formula, source, Néel temperature [K]
"NbFe2 (P63/mmc, roughly, by NMR and magnetisation measurements)", lab-measured, 10
"DyAgSb2 (P4/nmm, by magnetic susceptibility, on a single crystal)", lab-measured, 9.4
"MnTe (P63/mmc, by neutron diffraction, on a single crystal)", lab-measured, 307
"NaCr(SiO3)2 (C2/c, by neutron diffraction, on a powder)", lab-measured, 3.4
"UGePt (Imm2, roughly)", lab-measured, 51
KFeSe2 (C2/c), lab-measured, 310
"La(MnGe)2 (I4/mmm, with a ferromagnetic component too below 325 K)", lab-measured, 425
"FeAgO2 (P63/mmc, by neutron diffraction, on a powder)", lab-measured, 18
GdIr2Si2 (I4/mmm), lab-measured, 85
TbSiPt (Pnma), lab-measured, 12
"ErRh2Si2 (I4/mmm, of the Er moments, by vibrating-sample magnetometry, on a polycrystal, for Er)", lab-measured, 13
"PuRh3 (Pm-3m, by magnetic susceptibility)", lab-measured, 6.6
"TbNb6Sn6 (P6/mmm, on a single crystal)", lab-measured, 2.9
"MnS (P63mc, roughly)", lab-measured, 80
"BaCu2Si2O7 (Pnma, by susceptibility and neutron diffraction, on a single crystal)", lab-measured, 9.2
Cs2CuBr4 (Pnma), lab-measured, 1.4
"Ba2CuWO6 (I4/m, by muon spin rotation, on a powder)", lab-measured, 28
"ScFeGe (P-62m, from the magnetic susceptibility, on a single crystal)", lab-measured, 36
"VPO4 (Cmcm, into an incommensurate order, by neutron diffraction, on a powder)", lab-measured, 26
Ba2CaReO6 (I4/m), lab-measured, 15
"Eu(PIr)2 (P3221, by magnetisation and heat capacity, on polycrystals and single crystals)", lab-measured, 5
"Ba4CeMn3O12 (R-3m, roughly, of the Mn moments, by magnetic susceptibility, on a polycrystal, for Mn)", lab-measured, 7.8
"MnH8Cl2O4 (P21/c, from an anomaly in thermal expansion, on a single crystal)", lab-measured, 1.6
"HoFeO3 (Pnma, roughly, of the Fe moments, from the magnetisation, on a single crystal, for Fe)", lab-measured, 647